Values from experiment

## GaAs (F-43m)
Measured results
highest zone-centre phonon: 269 cm⁻¹

## HfS2 (P-3m1, film)
Measured results
highest zone-centre phonon: 337 cm⁻¹

## Te (P3221)
Measured results
highest zone-centre phonon: 142 cm⁻¹

## Na2O2 (P-62m, powder)
Measured results
highest zone-centre phonon: 794 cm⁻¹